Table 6. Band gap of some solids
Material	E_g (eV)
MgNb2O6	4.2
MnNb3S6	0
NiNb2O6	2.2
La3NbO7	3.9